Forbidden gap
- GaTe0.65Se0.35: 1.8 eV
- CuInSnSe4: 0.71 eV
- HfS0.51Se1.49: 1.35 eV
- Gd4Ti(SeO)4: 0.38 eV